The band gap is 5.27 eV for Ge(SeO₃)₂, 2.67 eV for Ca₂V₂O₇, 3.27 eV for Sr0.95Ti0.95Cu0.05O3, 0.3 eV for Pr0.5Sr0.5MnO3, 0.6 eV for CeSbSe₂O, 2.6 eV for Pr₂TeO₂, 1.94 eV for Er₂Ti₂S₂O₅, 3.61 eV for Sr₁₈Ge₉O₅S₃₁, 4.4 eV for SrTa₂O₆ (orthorhombic) and 0 eV for Bi₃Re₃O₁₁.